The accepted value for the band gap of CeRu₄P₁₂ is 0.08 eV. Y₃Ru₄Ge₁₃ is a metallic conductor, and has no band gap. Another example is RuS1.95, with a band gap of about 1.36 eV. URu₂Al₁₀ is a metal (E_g = 0 eV). The band gap in RuGe amounts to approximately 0.15 eV. LaRu₂As₂ is a metallic conductor, and has no band gap. E_g(Ru₂Ge₃ (high-temperature)) = 0.34 eV. B₄LuRu₄ has no band gap: it is a metal. The band gap of LaRuSi₃ is 0 eV, as it is metallic. Sr(RuO₃)₂ has a 0.4 eV band gap.